composition	value (measured) [Sc/(Sc+Ta) cation fraction]
ScN (Fm-3m, film): Limit of the single-phase rocksalt structure when Ta replaces Sc in ScN: the Sc fraction x in ScxTa1-xN above which films stay pure rocksalt after 20 min at 1200 °C in N2 (that is, up to about 43% Ta); with more Ta the layered P63/mmc ScTaN2 phase appears	0.57